Band gap
- potassium graphitide: 0 eV
- B4.3C: 2.09 eV
- Bi2O2NCN: 1.8 eV
- molybdenum monocarbide: 0 eV